NbS3 (P21/m)
Band gap: 0.38 eV

Nb2SC
Band gap: 0 eV

Nb2Ru3
Band gap: 0 eV

Nb3Se12I
Band gap: 0.2 eV